Table 2. Gap of some solids
Material	Eg (eV)
YBa₂Cu₃O₆	1.7
Ba₂Cr₄GeSe₁₀	0.64
Ba0.928Ca0.072Si2	1.17
Ba₃Si₆O₁₂N₂	5.25